Laboratory data

compound & method & value [muB] \\
\hline
BaYCo2O5 (P4/mmm, powder, 300 K): Ordered moment per Co atom at 300 K, 30 K below the Néel temperature and so not saturated, in the G-type antiferromagnetic state (spins in the ab plane, all Co equivalent, no charge order) & experiment & 2.1 \\
Fe4N (Pm-3m, powder): Ordered moment of each face-centre Fe atom (Wyckoff 3c, bonded to N) in ferromagnetic Fe4N, parallel to the corner Fe moment & experiment & 2.01 \\
Mn3Sn (P63/mmc, powder, 5 K): Ferromagnetic (c-axis) component of the ordered moment per Mn/Fe atom, averaged over the site, at 5 K in canted Mn2.2Fe0.8Sn (26.7% of the Mn replaced by Fe) & experiment & 1.29 \\
CrTe (P63/mmc, 25 K): Spin moment per Cr atom in ferromagnetic CrTe (Cr spins parallel) at 25 K, from XMCD sum rules, uncertainty 0.2 muB & experiment & 2.49 \\
SnS2 (P-3m1): Average magnetic moment per Co atom in ferromagnetic single-crystal SnS2 with 2 at.% Co substituting for Sn & experiment & 1.08 \\
Ca2CoSi2O7 (P-421m, powder, 3.5 K): Ordered moment per Co atom at 3.5 K (Néel temperature about 6 K) in the collinear antiferromagnetic state with spins in the ab plane, from powder; uncertainty 0.2 muB & experiment & 2.4 \\
Mn2AlB2 (Cmmm, powder, 8 K): Antiferromagnetic component (along b) of the canted ordered moment at 8 K, mean per Mn/Fe atom, with 81% of the Mn replaced by Fe & experiment & 0.24 \\
Fe3Pt (Pm-3m): Average magnetic moment per atom (a quarter of that per Fe3Pt formula) in ferromagnetic (all spins parallel) L12-ordered Fe3Pt & experiment & 2.15 \\
FeAgO2 (P63/mmc, powder, 5.5 K): Ordered Fe moment along c (the long axis of the ellipse) in the incommensurate elliptical spiral of 2H-AgFeO2 at 5.5 K, which propagates within the triangular Fe planes & experiment & 4.12 \\
Mn3SnC (Pm-3m, powder, 6 K): Ordered moment per Mn atom on the one of three Mn sites that is ferromagnetic (along [001]), in the non-collinear ferrimagnetic ground state with k = (1/2,1/2,0), at 6 K (uncertainty 0.4 muB) & experiment & 0.7 \\
CrSb (P63/mmc, 1.5 K): Ordered moment of one Cr atom at 1.5 K in the A-type antiferromagnetic state (spins along c, alternating in sign from one Cr plane to the next); uncertainty 0.13 muB & experiment & 2.48 \\
InSb (F-43m, film, 10 K): Orbital magnetic moment per substitutional Fe atom (positive is parallel to the spin moment) at 10 K in a 7 T field (not yet saturated), in InSb with 6% of the In replaced by Fe & experiment & 0.16 \\
CaMn2P2 (P-3m1): Ordered moment per Mn atom (magnitude, ±0.5) at about 6 K in the antiferromagnetic ground state of CaMn2P2, an ab-plane cycloid with propagation vector (1/6, 1/6, 0) and the two Mn planes of a bilayer antiparallel & experiment & 4.2 \\
La(MnGe)2 (I4/mmm, powder, 28 K): Total ordered moment per Mn atom in the conical ground state of LaMn2Ge2 (ferromagnetic along c, antiferromagnetic spiral within the Mn planes), at 28 K & experiment & 3.13 \\